Table 1. Band gap of some solids
Material	E_g (eV)
Nb3Se5Cl7	1.49
Sn3Se5S	1.41